Values from experiment

| compound | unit cell, lab-measured |
|---|---|
| Cu (Fm-3m) | a = 3.617 Å, 11.83 Å³ per atom |
| B2W (P6/mmm) | a = 3.02 Å, c = 3.05 Å, 8.03 Å³ per atom |
| NiH8C4(NO2)2 (C2/m, 293 K) | a = 7.571 Å, b = 8.345 Å, c = 5.397 Å |
| Hg5Ga2Te8 (F-43m, powder) | a = 12.474 Å |
| KNi2Se2 (I4/mmm, powder, tetragonal ThCr2Si2-type) | a = 3.91 Å, c = 13.414 Å |
| KAlO2 (Pbca, 300 K) | a = 5.439 Å, b = 10.924 Å, c = 15.456 Å, 14.35 Å³ per atom |
| SrV6O15 (P21/c, monoclinic beta vanadium bronze, Sr-ordered 2b superstructure, P21/a setting, 300 K) | a = 15.436 Å, b = 7.303 Å, c = 10.163 Å |
| SmIr2Si2 (I4/mmm, powder, low-temperature phase, ThCr2Si2 type, 300 K) | a = 4.067 Å, c = 10.018 Å |
| U0.75Lu0.25O2 (Fm-3m) | a = 5.39 Å |
| BiOI (P4/nmm, powder) | a = 3.996 Å |
| LiMnO2 (Pmmn) | a = 2.811 Å, b = 4.58 Å, c = 5.755 Å, 9.26 Å³ per atom |
| MnO (Fm-3m) | a = 4.443 Å, 10.96 Å³ per atom |
| Sr2Cu3Cl2O4 (I4/mmm) | a = 5.462 Å, c = 12.591 Å, 17.07 Å³ per atom |
| C4H8PO4N3 (P1, 293 K) | 9.61 Å³ per atom |
| FeV2S4 (C2/m, powder, 1.9 K) | b = 3.276 Å |
| TiO2 (P42/mnm) | a = 4.594 Å, c = 2.959 Å, 10.41 Å³ per atom |
| Zr0.988Hf0.012SSe (P-3m1) | c = 6.046 Å |
| Ba0.8Sr0.2TiO3 (P4mm, 540 nm) | a = 3.994 Å, c = 4.012 Å |
| MnPS3 (C2/m) | a = 6.077 Å, b = 10.524 Å, c = 6.796 Å |
| K3Nb2AsSe11 (Cc) | 27.76 Å³ per atom |
| VPd2 (Immm) | a = 2.75 Å, b = 3.751 Å, c = 8.25 Å, 14.18 Å³ per atom |
| In0.868Pd2.484Cu0.648 (I4/mmm) | a = 4.127 Å, c = 7.228 Å |
| Nb2In0.5Sn0.5C (P63/mmc, 293 K) | a = 3.204 Å, c = 14.068 Å |
| Ge0.26NbSe2 (P63/mmc) | a = 3.454 Å, c = 13.48 Å |